For yttrium diboride, the bandgap is zero. What is the bandgap of CH6BF4N3? It is about 6.42 eV. CsBe2BO3F2 possesses a bandgap of 8.23 eV. KB3P2S10 is a wide-gap material with a bandgap of 3.49 eV.